How wide is the band gap in TaAgSe₂O₇? It's 3.55 eV. E_g(sodium niobium oxide) = 3.4 eV. Ba0.5Sr0.5Nb2O6 is a wide-gap material with a band gap of 3.4 eV. The valence and conduction bands of Sr0.95Ti0.95Cu0.05O3 are separated by around 3.27 eV.